For UNi2Ge2, the energy gap is zero. It takes 1.36 eV to lift an electron across the energy gap of GeS0.46Se0.54. HfGe is a metallic conductor, and has no energy gap. The valence and conduction bands of Li3Ge3Se6 are separated by around 2.08 eV. UCoGe has no energy gap: it is a metal. Consider Sr2FeGe2S6O, which has an energy gap of approximately 2.24 eV. Another example is Ge0.946Sn0.054, with an energy gap of 0.61 eV. SrGe3 is a metallic conductor, and has no energy gap. LiGaGe2Se6's energy gap is 2.64 eV. With an energy gap of about 2.57 eV, PbGeS3 is a semiconductor.